Gap
- Rb₃Ta₂AsS₁₁: 2.21 eV
- ReSi1.75: 0.15 eV
- Re₂Y: 0 eV
- ReO₃: 0 eV
- Al₆Re: 0 eV
- Re: 0 eV
- Bi₃Re₃O₁₁: 0 eV
- Re₂₄Sc₅: 0 eV
- Re₃Si₅Y₂: 0 eV
- Re₂Zr: 0 eV